Band gap
- ZnMoO₄: 3.22 eV
- PrMo₆S₈: 0 eV
- Sr₂MoO₄: 0 eV
- Mo₅Ge₃: 0 eV
- NiMoO₄ (C2/m): 2.2 eV
- MoWS₄: 1.4 eV